The bandgap is 1.0 eV for Cs₄CuSb₂Cl₁₂, 3.0 eV for Cs₃Sb₂Cl₉, 4.79 eV for KPb₂Cl₅ and 6.4 eV for CdCl₂.